The energy gap in indium monoantimonide amounts to 0.17 eV.

CeAuSb2 is a metal (E_g = 0 eV).

For caesium antimony bromide (Cs3Sb2Br9), E_g = 2.36 eV.

For silver antimony sulfide (AgSbS2), the energy gap is 1.72 eV.

Calcium diantimonide (CaSb2) has no energy gap: it is a metal.

Antimony selenide iodide is a semiconductor with an energy gap of 1.7 eV.